Experimental results

GdFeO3 (Pnma, against α-iron, at 293 K, by Mössbauer spectroscopy, on a powder, for Fe) by measurement -> isomer shift 0.36 mm/s